Cd0.9432Zn0.0568Te is a semiconductor. Its bandgap is 1.55 eV.

The bandgap is 5.1 eV in CdSiO3, against 2.58 eV in BaCdGeS4.

CdGeP2 is a semiconductor whose bandgap is 1.8 eV.